NpSn3 has a band gap of 0 eV. It is a metal. What is the band gap of NpPt3? It has none, as it is a metal. NpIr2 is a metal, with no band gap. The accepted value for the band gap of Sr2Ni0.8Zn0.2TeO6 is around 3.76 eV. For Nb4NiSi, the band gap is zero. Nickel has no band gap: it is a metal.